Reported measurements

## GaSe (P-6m2, (001) face)
Measured results
work function: 5.7 eV

## NaFeAs (P4/nmm, on the (001) face, by laser photoemission, on a cleaved crystal)
Measured results
work function: 2.45 eV

## Au (Fm-3m, surface, (111) face, fcc)
Measured results
work function: 5.6 eV

## LaTe3 (Cmcm, film, 20 nm, (010) face)
Measured results
work function: 4.7 eV

## Ge (Fd-3m, (001) face)
Measured results
work function: 4.77 eV

## CuI (F-43m, film, zincblende)
Measured results
work function: 5.7 eV

## LaB5.86 (Pm-3m, (111) face, 300 K)
Measured results
work function: 2.8 eV

## Ta (Im-3m, surface, (110) face, bcc)
Measured results
work function: 4.8 eV